Band gap
- zinc selenogallate: 2.2 eV
- YZnAsO: 1.9 eV
- ZnEuGeS4: 2.26 eV
- NaLiZnS2: 3.41 eV
- zinc germanium diarsenide: 1.15 eV
- RbZn4As3: 0.58 eV
- Cu2ZnSn0.5Ge0.5S4: 1.94 eV
- CsZnGdTe3: 2.12 eV
- ZnSe0.91Te0.09: 2.42 eV
- Sr2ZnMoO6: 2.7 eV